Bandgap
- CsZnPrTe3: 2.12 eV
- Cd0.877Zn0.123Te: 1.58 eV
- LiCu3TiTe4: 1.34 eV
- AgGaTe2: 1.32 eV